Laboratory data

formula, source, unit cell
"NaCrS2 (R-3m, 300 K)", measured, "a = 3.55 Å, c = 19.49 Å, 17.8 Å³ per atom"